Reported measurements

[measured] Cu3P (P63cm): Occupancy of the Cu3 site (Wyckoff 6c, between the Cu-P honeycomb nets) in Cu2.79P near room temperature, 100% meaning no vacancies; copper vacancies are found only on the two 6c sites, Cu3 and Cu4, while the 2a and 4b sites are full: value = 88 %
[measured] C (Fd-3m): Decrease of the elastic constant C44 of diamond doped with 2000-3000 ppm boron, relative to natural diamond; positive means softer: value = 3.3 %
[measured] Cr3Te4 (C2/m, powder): Approximate decrease of the volume of the CrTe6 octahedron around the Cr(2) site (Wyckoff 4i) between ambient pressure and 30 GPa; positive means it shrinks. Quasi-hydrostatic compression, not biaxial strain: value = 29 %
[measured] GaN (P63mc, 6-layer polytype, film): Strain of the GaN layers along the in-plane [1-100] direction, relative to bulk GaN (negative is compression), in a (11-20) GaN/AlN multilayer with 2 nm GaN wells and about 10 nm AlN barriers; c is clamped by the SiC substrate (-2.8% in GaN): value = -2.5 %